Table 6. Bandgap of some solids
Material	$E_g$ (eV)
Nb3S4	0
Pb9Sb22S42	1.48